By experiment, one obtains for B4CCl6O (R3m, 292 K) a unit cell of a = 11.15 Å, c = 7.586 Å, 22.69 Å³ per atom.